LaRhIn5 is a metal (Eg = 0 eV). LaAl2Ge2 is a metallic conductor, and has no gap. For LaOBiS2, the gap is about 1.0 eV. Lanthanum titanium trioxide is known to have a gap of 0.2 eV.